chromium thiobromide (CrSBr)
Band gap: 1.5 eV

ZnCr₂Se₄
Band gap: 1.28 eV

chromium trichloride
Band gap: 3.0 eV

cesium auride (CsAu)
Band gap: 2.5 eV